{"formula": "Mg0.2Ni0.8Al2O4 (Fd-3m)", "source": "measured", "unit cell": "a = 8.04 Å"}
{"formula": "Yb3H8 (P-31m)", "source": "measured", "unit cell": "a = 6.34 Å, c = 9 Å, 9.5 Å³ per atom"}
{"formula": "CeS (Fm-3m)", "source": "measured", "unit cell": "a = 5.78 Å"}
{"formula": "VTaO4 (P42/mnm)", "source": "measured", "unit cell": "a = 4.67 Å"}
{"formula": "SrPdSn3 (I4mm, powder)", "source": "measured", "unit cell": "c = 11.25 Å"}
{"formula": "PrBPt3 (P4mm)", "source": "measured", "unit cell": "a = 4 Å, c = 5.06 Å, 16.2 Å³ per atom"}
{"formula": "Sm2O3 (Ia-3, powder)", "source": "measured", "unit cell": "a = 10.93 Å"}
{"formula": "ScPd3 (Pm-3m)", "source": "measured", "unit cell": "a = 3.96 Å, 15.5 Å³ per atom"}
{"formula": "Rb2PO3F (Pnma, 290 K)", "source": "measured", "unit cell": "a = 7.87 Å, b = 6.12 Å, c = 10.54 Å, 18.1 Å³ per atom"}
{"formula": "CaAl2O4 (P21/m)", "source": "measured", "unit cell": "a = 5.56 Å, b = 3.76 Å, c = 7.06 Å"}
{"formula": "Pb3AlF9(H2O) (P-1, triclinic aravaipaite, 298 K)", "source": "measured", "unit cell": "a = 5.66 Å, b = 5.87 Å, c = 12.7 Å"}
{"formula": "NbO (Pm-3m)", "source": "measured", "unit cell": "a = 4.2 Å, 12.3 Å³ per atom"}
{"formula": "CeBN2 (P-1)", "source": "measured", "unit cell": "a = 6.58 Å, b = 6.78 Å, c = 7.73 Å"}
{"formula": "La4Ti3O12 (R-3, powder)", "source": "measured", "unit cell": "a = 5.56 Å, c = 26.24 Å"}
{"formula": "CuH8C4N8Cl2O2 (P-1)", "source": "measured", "unit cell": "12.4 Å³ per atom"}
{"formula": "MgMoH2O5 (P-1)", "source": "measured", "unit cell": "a = 5.66 Å, b = 5.86 Å, c = 6.87 Å"}
{"formula": "Rb2Hg2PdCl8 (C2/m)", "source": "measured", "unit cell": "a = 11.46 Å"}
{"formula": "Cr0.2Mn0.8P (Pnma)", "source": "measured", "unit cell": "a = 5.27 Å, b = 3.16 Å, c = 5.93 Å"}
{"formula": "BPb6NO10 (Pmmn, 293 K)", "source": "measured", "unit cell": "a = 5.75 Å, b = 9.45 Å, c = 11.27 Å, 17.0 Å³ per atom"}
{"formula": "Zn2B8H22C6N4O15 (P21/c, 293 K)", "source": "measured", "unit cell": "8.8 Å³ per atom"}
{"formula": "AlHO2 (Pmn21, 295 K)", "source": "measured", "unit cell": "c = 4.71 Å"}
{"formula": "CaH2C2O5 (P21/c, 293 K)", "source": "measured", "unit cell": "11.0 Å³ per atom"}
{"formula": "Ti5Sb2Rh (I4/mcm)", "source": "measured", "unit cell": "a = 10.49 Å, c = 5.31 Å, 18.3 Å³ per atom"}
{"formula": "SiB6 (Pm-3m)", "source": "measured", "unit cell": "a = 4.13 Å, 10.1 Å³ per atom"}